[measured] Ce(FeP3)4 (Im-3, polycrystal, 99% dense, 1.4e+19 carriers per cm³, Hall, 295 K): hole mobility = 25 cm²/(V s)
[measured] SnBi3SbTe7 (P-3m1, 97% dense, 9.9e+19 carriers per cm³, Hall, 295 K): hole mobility = 29 cm²/(V s)
[measured] SnSe (Pnma, polycrystal, 6.2e+17 carriers per cm³, Hall, 295 K): hole mobility = 32 cm²/(V s)
[measured] Cu4O3 (I41/amd, film, Hall, 295 K): hole mobility = 0.25 cm²/(V s)
[measured] Cu2CoSnSe4 (I-42m, polycrystal, 97% dense, 6.4e+19 carriers per cm³, Hall, 298 K): hole mobility = 7.7 cm²/(V s)